Values from experiment

[measured] Zn(IO3)2 (P21, powder, monoclinic): B mode at 734 cm-1, zero-pressure slope: value = -2.93 cm-1/GPa
[measured] NaFe2As2 (I4/mmm, tetragonal ThCr2Si2-type, 300 K): Eg (As-Fe xy), T phase: value = 5.3 cm-1/GPa
[measured] MgGeO3 (R-3, powder): Shift of the highest Raman mode (Ag Ge-O stretch, 719 cm-1 at ambient pressure) per GPa of quasi-hydrostatic pressure (not uniaxial stress), up to 22.4 GPa at room temperature; positive means the frequency rises on compression: value = 3.909 cm-1/GPa
[measured] C4H10N2O4 (P212121): Rise in wavenumber per GPa of hydrostatic pressure of the 98 cm-1 Raman lattice mode of L-asparagine monohydrate (linear fit below 2.1 GPa, a range that spans transitions reported at about 0.1, 0.6 and 1.3 GPa; positive = stiffening): value = 5 cm-1/GPa